Laboratory data

In the laboratory, Sr8Fe8O23 (I4/mmm, by neutron diffraction, on a single crystal and a powder) shows a Néel temperature of 75 K.

According to lab measurements, TbFe2Ge2 (I4/mmm, of the Tb moments, by magnetisation and heat capacity, on a single crystal, for Tb) has a Néel temperature of 7.4 K.

According to lab measurements, BaMn2As2 (I4/mmm, by neutron diffraction, on a powder) has a Néel temperature of 625 K.

According to lab measurements, TbIrGe2 (Immm, roughly, of the Tb moments, with further transitions at 10 and 9 K, by heat capacity and magnetisation, on a polycrystal, for Tb) has a Néel temperature of 12 K.

According to lab measurements, NpP (Fm-3m, by neutron diffraction and other methods, on a polycrystal) has a Néel temperature of 130 K.

In the laboratory, LuMnO3 (Pnma, by neutron diffraction) shows a Néel temperature of 39 K.

According to lab measurements, BaCuP2O7 (P-1, roughly, by nuclear magnetic resonance, on a polycrystal) has a Néel temperature of 0.8 K.

According to lab measurements, NbMnP (Pnma) has a Néel temperature of 233 K.

According to lab measurements, MnWO4 (P2/c, by neutron diffraction) has a Néel temperature of 13.5 K.

In the laboratory, Ba3CoNb2O9 (P-3m1, the upper of two successive transitions, by heat capacity, on a powder) shows a Néel temperature of 1.39 K.

In the laboratory, FeVO4 (P-1, of the Fe moments, by heat capacity and magnetic susceptibility, on a polycrystal, for Fe) shows a Néel temperature of 22 K.

According to lab measurements, Sr3ZnRhO6 (R-3c, by muon spin relaxation, on a powder) has a Néel temperature of 16 K.

In the laboratory, CaV2(PO5)2 (Fdd2, by specific heat, on a polycrystal) shows a Néel temperature of 1.5 K.

In the laboratory, TbCo2Ge2 (I4/mmm, roughly, of the Tb moments, by magnetic susceptibility, on a single crystal, for Tb) shows a Néel temperature of 33 K.

In the laboratory, HoSi2Rh2 (I4/mmm, of the Ho moments, from the magnetic susceptibility, on a single crystal, for Ho) shows a Néel temperature of 29 K.

In the laboratory, DyAsRuO (Pmmn, roughly, of the Dy moments, by magnetic susceptibility and heat capacity, for Dy) shows a Néel temperature of 10.5 K.

In the laboratory, Ce6Ni6P17 (I-43m, of the Ce moments, in a field of 1 kOe, from an inflection in the magnetisation, for Ce) shows a Néel temperature of 0.9 K.

According to lab measurements, ErNiO3 (Pnma, of the Ni moments, from the heat capacity, on single crystals, for Ni) has a Néel temperature of 144.8 K.

According to lab measurements, BeCr2O4 (Pnma, roughly, by susceptibility and specific heat, on a polycrystal) has a Néel temperature of 26 K.

According to lab measurements, Ca2CuO2Cl2 (I4/mmm, by neutron diffraction, on a single crystal) has a Néel temperature of 247 K.

In the laboratory, Mn3SnN (Pm-3m, below which the lattice is tetragonally distorted, by neutron diffraction, on a powder) shows a Néel temperature of 475 K.

According to lab measurements, Fe(NCS)2 (C2/m, by magnetic susceptibility, on a powder) has a Néel temperature of 78.4 K.

In the laboratory, RbFeF3 (Pm-3m, by magnetisation and Mössbauer spectroscopy) shows a Néel temperature of 102 K.

According to lab measurements, CeCuSb2 (P4/nmm, of the Ce moments, for Ce) has a Néel temperature of 6.9 K.

According to lab measurements, KCoF3 (Pm-3m) has a Néel temperature of 115 K.

In the laboratory, Sr2Mn3As2O2 (I4/mmm, for Mn in the Mn₂As₂ layers, by neutron diffraction) shows a Néel temperature of 340 K.

According to lab measurements, Er2Si3Rh (P63/mmc, by heat capacity, on a polycrystal) has a Néel temperature of 5 K.

According to lab measurements, DyGa3 (R-3m, roughly) has a Néel temperature of 7.2 K.

According to lab measurements, SrFe2As2 (I4/mmm, where the crystal also becomes orthorhombic, by neutron diffraction, on a powder) has a Néel temperature of 205 K.

According to lab measurements, CaV3O7 (Pnma, by muon spin relaxation, on a polycrystal) has a Néel temperature of 23 K.

According to lab measurements, KRuO4 (I41/a) has a Néel temperature of 22.4 K.

In the laboratory, YCrO4 (I41/a) shows a Néel temperature of 18.5 K.